Zn0.4Mg0.6WO4 exhibits a band gap of 4.76 eV. Going from Cu3LiSn2O6 to lithium tantalate, the band gap rises from 2.2 eV to 4.7 eV. What is the band gap of Sr2WO5? It is around 4.0 eV. CaV2O4's band gap is about 0.07 eV. Ti0.995V0.005O2 is a wide-gap material with a band gap of about 3.21 eV.